The band gap in calcium iridate amounts to 0.34 eV.

Distrontium iridium tetroxide (Sr2IrO4) has a band gap of 0.62 eV.

Ir2Lu has no band gap: it is a metal.

Iridium triiodide (IrI3) has a band gap of approximately 1.49 eV.

ZrIr2 has a band gap of 0 eV. It is a metal.

IrMo3 is a metal, with no band gap.